Reported measurements

Experiment gives YbSi3 (I4/mmm, 293 K) a unit cell of a = 7.166 Å, c = 10.658 Å, 17.10 Å³ per atom.